With a bandgap of 1.7 eV, AgCd2GaSe4 is a semiconductor.

K4GeSe4 has a 2.46 eV bandgap.

The bandgap in Cs2HgSn3Se8 amounts to 1.96 eV.

ZnCdSe2 is a semiconductor whose bandgap is 2.1 eV.

Ba2As2Se5 has a 1.45 eV bandgap.

The bandgap of zinc selenogallate (ZnGa2Se4) is 2.2 eV.

The valence and conduction bands of Cu2ZnSn0.8Si0.2Se4 are separated by approximately 1.3 eV.

Tl2Mo6Se6 is a metal ($E_g$ = 0 eV).

For Cs2SnAs2Se9, the bandgap is 1.45 eV.

Another example is Sr3Sc2Ag2Se2O5, with a bandgap of around 2.4 eV.